In8S2.82Te12.18
Gap: 1.12 eV

Tl₂Ge₂S₅
Gap: 2.6 eV